SrPd3O4 possesses a band gap of about 0.22 eV. What is the band gap of palladium disulfide (PdS2)? It is about 0.7 eV. La3Pd4Ge4 has no band gap: it is a metal. Pd17Se15 is metallic, so its band gap is 0 eV. What is the band gap of potassium tetrachloropalladate? It is around 1.83 eV. Palladium is metallic, so its band gap is 0 eV.